Table 7. Energy gap of some solids
Material	Eg (eV)
Cs2InAgBr6	2.36
Ga0.75In0.25Sb	0.5